Eg(ZrSSe) = 1.46 eV.

Ba3ScInO5Cu2S2 exhibits a band gap of 2.41 eV.